- Ba3Cu3Sc4O12 (I4/mcm, powder, tetragonal, 2 K): unit cell (experimental) a = 11.913 Å, c = 8.404 Å
- C10H9NO3 (P-1, 150 K): unit cell (experimental) 9.70 Å³ per atom
- NbAs (I41md): unit cell (experimental) a = 3.449 Å, c = 11.665 Å
- Ba3In2Cu2S1.5Se0.5O5 (I4/mmm): unit cell (experimental) c = 27.576 Å
- YbPd3 (Pm-3m): unit cell (experimental) a = 4.034 Å, 16.41 Å³ per atom
- CoPH6C2NO4 (P-1, 293 K): unit cell (experimental) 9.06 Å³ per atom
- TaAgS3 (Cmcm): unit cell (experimental) a = 3.376 Å, b = 14.061 Å, c = 7.749 Å, 18.39 Å³ per atom
- GdScO3 (P-3m1): unit cell (experimental) a = 3.6 Å
- La6Mg23Sb (Fm-3m, 298 K): unit cell (experimental) a = 14.713 Å, 26.54 Å³ per atom
- NaSr3IrO6 (R-3c): unit cell (experimental) a = 9.636 Å, c = 11.556 Å, 14.08 Å³ per atom
- ZnInGaO4 (R-3m): unit cell (experimental) a = 3.299 Å, c = 26.018 Å
- Na2MnO2F (Fm-3m): unit cell (experimental) a = 4.5 Å